AgIn5Te8 (alloy)
Band gap: 0.99 eV

Ba2CdTeO6
Band gap: 3.3 eV

Ge30P16Te8
Band gap: 0.62 eV

Cd5Te4Se
Band gap: 1.43 eV

Hg3Te2UCl6
Band gap: 2.6 eV

Cu0.68Ag0.3InTe2
Band gap: 0.9 eV